Laboratory data

formula	unit cell (experimental)
Zr2CuS4 (Fd-3m)	a = 10.378 Å
Zn2SeCl2O3 (Pccn)	a = 10.251 Å, b = 15.223 Å, c = 7.666 Å, 18.69 Å³ per atom
C6H6N5Cl (P21, 298 K)	11.12 Å³ per atom
CuGaTe2 (I-42d, powder)	a = 5.993 Å, c = 11.997 Å
Cu2H3C3Br2N3 (P63mc, 150 K)	a = 14.247 Å, c = 6.415 Å, 14.46 Å³ per atom
Tl2MoO4 (P-3m1, 350 K)	a = 6.266 Å, c = 8.103 Å, 19.68 Å³ per atom
CeMnSi (P4/nmm)	a = 4.125 Å
C12H14NO2 (C2/c, 173 K)	9.47 Å³ per atom
NaIO4 (I41/a)	a = 5.337 Å, c = 11.947 Å, 14.18 Å³ per atom
Cs2LiMo3O12F3 (P-1, 295 K)	17.48 Å³ per atom
Sr4Al6SO16 (Pcc2)	a = 13.323 Å, b = 13.324 Å, c = 9.379 Å, 15.42 Å³ per atom
UCu2Si2 (I4/mmm, polycrystal)	a = 3.981 Å, c = 9.939 Å
C22H26MnN4O6 (C2, 296 K)	9.90 Å³ per atom
Cs2NaAs7 (P21/c, 200 K)	32.60 Å³ per atom
NdCrO3 (Pnma, polycrystal, 295 K)	a = 5.481 Å, b = 7.693 Å, c = 5.423 Å
Mg2SiB2Ir5 (P4/mbm)	a = 9.317 Å, c = 2.894 Å, 12.56 Å³ per atom
Ca2Co2O5 (P21/m, 200 K)	11.96 Å³ per atom
CHN5O3 (Cc, 173 K)	a = 7.995 Å, b = 9.14 Å, c = 6.227 Å
Ni4W (Fm-3m)	a = 3.59 Å
ZnPS3 (C2/m)	a = 5.97 Å
TaAs2 (C2/m, powder)	a = 9.329 Å, b = 3.385 Å, c = 7.753 Å
Na3AuO2 (P42/mnm)	a = 9.705 Å, c = 4.578 Å, 17.97 Å³ per atom
Cs2Mn3S4 (Ibam)	a = 5.94 Å, b = 11.49 Å, c = 14.169 Å, 26.86 Å³ per atom
Ga2TeH2SO9 (P21/m, 100 K)	11.27 Å³ per atom